Some typical values of the bandgap are 3.02 eV for CsGaSnS4, 1.28 eV for HgTlS2, 3.23 eV for Rb2InP2S7, 4.14 eV for magnesium thioaluminate, 2.5 eV for Ag2ZnGeS4 and 1.05 eV for Ag3CuS2.